For CoTa₂O₆, the band gap is 3.22 eV.

CoBi is a metallic conductor, and has no band gap.

Co(SbO₃)₂ has a 1.82 eV band gap.

CoTe₂ has no band gap: it is a metal.

YCo₂ has a band gap of 0 eV. It is a metal.

Another example is CoGa₂O₄, with a band gap of about 3.55 eV.